Values from experiment

## Cu (Fm-3m, polycrystal): Decrease of Young's modulus of polycrystalline fcc Cu per at.% of dissolved In, over 0 to 5 at.% In (positive means softening; pure Cu measured 139 GPa)
Measured results
value: 3.9 GPa per at.% In